Sr2ScO3CuS is characterized by a forbidden gap of about 3.17 eV. The conduction band of CsInSnS4 lies 2.92 eV above its valence band. The forbidden gap in LiLaSiS4 amounts to 3.71 eV. The forbidden gap of AgInS2 (chalcopyrite) is about 1.9 eV. Sr2SnS5's forbidden gap is about 2.38 eV. The forbidden gap of Mn2As4H32S16N8 is about 2.31 eV. The valence and conduction bands of lithium zinc thiophosphate (LiZnPS4) are separated by 3.38 eV. Cu2ZnSnS0.92Se3.08 has a 1.19 eV forbidden gap. Ti2CuS4 has a forbidden gap of 0 eV. It is a metal. Consider BaHf0.057Zr0.943S3, which has a forbidden gap of about 1.87 eV.